| compound | value [1e9 dyne/cm2], experimental |
|---|---|
| RbI (Fm-3m): Pressure at which rock-salt (B1) RbI transforms to the CsCl-type (B2) structure (1e9 dyne/cm2 is 1 kbar) | 3.97 |